Laboratory data

NdMnGe (P4/nmm, powder, for Nd, 2 K) | experimental | ordered moment 3 μB
SmFeAsO0.98F0.02 (Cmme, doped, for Fe) | experimental | ordered moment 0.53 μB
Ca2CoSi2O7 (P-421m, melilite (averaged tetragonal structure), for Co, 2 K) | experimental | ordered moment 3.1 μB
NdAlCo4 (P6/mmm, for Nd, 2 K) | experimental | ordered moment 3 μB
Co(SbO3)2 (P42/mnm, powder, for Co) | experimental | ordered moment 3.3 μB
Cu3Nb2O8 (P-1, powder, triclinic, polar helicoidal magnetic phase, for Cu, 1.6 K) | experimental | ordered moment 0.69 μB
ZrFe2 (Fd-3m, for Zr, 4.2 K) | experimental | ordered moment -0.32 μB
Cu0.974Mg0.026GeO3 (Pmma, for Cu, 1.3 K) | experimental | ordered moment 0.28 μB
Mn3.09Ge0.91 (P63/mmc, for Mn, 4 K) | experimental | ordered moment 2.1 μB
MnV2O4 (Fd-3m, roughly, at 5 K, by neutron diffraction, on a powder, for Mn) | experimental | ordered moment 4.2 μB
CoPd (Fm-3m, for Pd) | experimental | ordered moment 0.35 μB
CrSb (P63/mmc, give or take 0.4, at 25 K, by polarised neutron diffraction, on a single crystal, for Cr) | experimental | ordered moment 3.2 μB
Fe2.71Ge0.95Te2 (P63/mmc, for Fe, 60 K) | experimental | ordered moment 1.4 μB
CoFeMnGe (F-43m, polycrystal, for Mn, 295 K) | experimental | ordered moment 1.9 μB
ZrMn6Ge6 (P6/mmm, powder, for Mn, 300 K) | experimental | ordered moment 2.1 μB
Gd3Co0.85Ni1.15 (C2/m, for Gd, 5 K) | experimental | ordered moment 7.4 μB